Bandgap
- Cd0.9716Zn0.0284Te: 1.53 eV
- ZnSe: 2.7 eV
- ZnO: 3.35 eV
- Zn₂In₂S₅: 2.62 eV
- AuZn: 0 eV
- Zn0.95Mg0.05O: 3.26 eV
- ZnSb: 0.56 eV
- Cu2.07Zn1.06Ge0.86Si0.10Se4: 1.36 eV
- CuAgZnSnS₄: 1.4 eV
- Na₆ZnSe₄: 3.0 eV